The band gap of TlSbP2S6 is 2.34 eV. Eg(thallium monosulfide (TlS)) = 0.9 eV.